The accepted value for the band gap of Bi12SnO20 is about 2.86 eV.

Ge0.914Sn0.086 is a semiconductor. Its band gap is around 0.59 eV.